Table 5. Forbidden gap of some solids
Material	$E_g$ (eV)
yttrium titanium oxysulfide (Y2Ti2O5S2)	1.9
Tb4Ti(SeO)4	0.33
Ti2SC	0
Ti2AlC	0
TiIrSb	2.4
Ti3Co	0